Going from Sb2PbO6 to Ba2Ca(BO2)6, the band gap rises from 3.54 eV to 6.97 eV.

Take the band gap of LaZnPO to be 1.5 eV.

What is the band gap of europia? It is about 4.3 eV.